formula, source, value [eV per Cu atom]
"Ag (Fm-3m): Heat of solution of Cu in solid fcc Ag in the dilute limit, per Cu atom, relative to pure Ag and pure Cu metals (positive means endothermic)", measured, 0.25